Some typical values of the band gap are 2.66 eV for K₂Ag₂SnS₄, 1.6 eV for Pb₉As₄S₁₅, 1.48 eV for Pb₉Sb₂₂S₄₂, 2.5 eV for LaS1.86Se0.14, 1.26 eV for KBi₃S₅ and 2.83 eV for La₃AsS₅Br₂.